Forbidden gap
- SmTaO₄: 3.68 eV
- K₄Ce₂Ta₁₀O₃₀: 2.3 eV
- (TaSe₄)₂I: 0.26 eV
- CoTa₂O₆: 3.22 eV